## SiO2 (P3121, in the basal plane, 313 K): Slope of the thermal diffusivity (not conductivity) of alpha-quartz perpendicular to the c axis with quasi-hydrostatic pressure (not biaxial strain), at 40 °C, up to 30 kbar, from 0.031 cm2/s at zero pressure; positive means the diffusivity rises under compression
Lab-measured results
value: 5.3 1e-4 cm2/(s kbar)

## SiO2 (P3121, along c, 295 K): Slope of the thermal diffusivity (not conductivity) of single-crystal alpha-quartz parallel to the c axis with quasi-hydrostatic pressure (not biaxial strain), at room temperature, up to 33 kbar; positive means the diffusivity rises under compression
Lab-measured results
value: 5.6 1e-4 cm2/(s kbar)